Another example is Ba2Sb2O2S3, with a band gap of 2.78 eV.

The conduction band of SrCdSiS4 lies around 3.61 eV above its valence band.

Another example is CdIn2Se2S2, with a band gap of approximately 1.95 eV.

KThCuS3 has a 2.95 eV band gap.

Pd16S7 is metallic, so its band gap is 0 eV.

SnSe0.87S0.1I0.03 is a semiconductor with a band gap of about 0.93 eV.

Consider K2Hg6S7, which has a band gap of about 1.51 eV.

Ca2SnS4 possesses a band gap of 2.32 eV.

Eu3S4 is known to have a band gap of around 1.7 eV.

Ag5P(S2Cl)2 is a semiconductor with a band gap of 2.71 eV.